LiNb0.94Ta0.06O3's gap is 3.87 eV. Eg(lithium platinate (Li2PtO3)) = 2.3 eV.